The energy gap of SiSe₂ is 2.4 eV.

Consider Ba0.35Sr0.65Si2, which has an energy gap of about 1.15 eV.

The conduction band of Mn₁₅Si₂₆ lies 0.7 eV above its valence band.

The energy gap in TiSiRu₂ amounts to 0.24 eV.

The valence and conduction bands of Mg0.457Mn0.543SiN2 are separated by 3.6 eV.

The conduction band of Li₂In₂SiSe₆ lies about 2.54 eV above its valence band.

Yb₂AlSi₂ is a metal (Eg = 0 eV).

ZrSi has no energy gap: it is a metal.

SmPt₃Si has no energy gap: it is a metal.

The conduction band of OsSi lies about 0.34 eV above its valence band.